RbTb₂CuSe₄
Bandgap: 1.62 eV

Rb₂Cd(SeO₃)₂
Bandgap: 4.75 eV

CdGa₂Se₄
Bandgap: 2.43 eV

GaSe0.32Te0.68
Bandgap: 1.77 eV

GePb₄Se₅
Bandgap: 0.35 eV

PtBiSe
Bandgap: 0 eV